Reported measurements

- C3H8O2N4 (P21/c, 293 K): unit cell (experimental) 9.07 Å³ per atom
- Al2ZnTe4 (I-4): unit cell (experimental) a = 5.94 Å, c = 12.03 Å
- YbIO (P4/nmm): unit cell (experimental) a = 3.87 Å, c = 9.161 Å
- H4C6IClO (P21/c, 296 K): unit cell (experimental) 14.23 Å³ per atom
- EuF3 (Pnma): unit cell (experimental) a = 6.616 Å, b = 7.013 Å, c = 4.392 Å, 12.74 Å³ per atom
- SnBi2Te4 (R-3m, powder, 300 K): unit cell (experimental) a = 4.403 Å, c = 41.528 Å
- TiFe2Sn0.99In0.01 (Fm-3m, 87.83% dense, 295 K): unit cell (experimental) a = 6.061 Å
- Ho2SiO5 (P21/c): unit cell (experimental) 12.47 Å³ per atom
- CoP3 (Im-3): unit cell (experimental) a = 7.707 Å
- GdSn3 (Pm-3m): unit cell (experimental) a = 4.67 Å, 25.46 Å³ per atom
- In3Au7 (P-3): unit cell (experimental) a = 12.215 Å, c = 8.509 Å, 18.32 Å³ per atom
- Bi2MoO6 (Pca21): unit cell (experimental) a = 5.49 Å, b = 16.227 Å, c = 5.513 Å, 13.64 Å³ per atom
- TiCoSi (Pnma, powder): unit cell (experimental) c = 6.927 Å
- Ag2H12PtC4N4O8 (P21/c, 120 K): unit cell (experimental) 10.39 Å³ per atom
- Ba2MnP2O8 (P21/c): unit cell (experimental) 14.89 Å³ per atom
- Rb2NaFeF6 (Fm-3m, 293 K): unit cell (experimental) a = 8.462 Å, 15.15 Å³ per atom
- SiO2 (C2/m): unit cell (experimental) 18.37 Å³ per atom
- Lu2Ge2O7 (P41212): unit cell (experimental) a = 6.702 Å, c = 12.175 Å, 12.43 Å³ per atom
- Pd17Se15 (P432): unit cell (experimental) a = 10.606 Å, 18.64 Å³ per atom
- CdI2 (P3m1): unit cell (experimental) a = 4.24 Å, c = 88.8 Å, 35.45 Å³ per atom
- Sr9Mg38 (P63/mmc): unit cell (experimental) a = 10.5 Å, c = 28.251 Å, 28.70 Å³ per atom
- BaSF (C2/m, 293 K): unit cell (experimental) 22.68 Å³ per atom
- Zn4B6O13 (I-43m, 40 K): unit cell (experimental) a = 7.473 Å, 9.07 Å³ per atom
- C14H18Au2Cl4N2 (C2/m, 298 K): unit cell (experimental) a = 17.773 Å, b = 6.84 Å, c = 8.373 Å